TbO2 has a 2.0 eV energy gap.

Consider LuMnO3, which has an energy gap of 1.1 eV.

How wide is the energy gap in SrLa2Ti3O10? It's 3.14 eV.

Sr2CaMoO6 possesses an energy gap of 2.7 eV.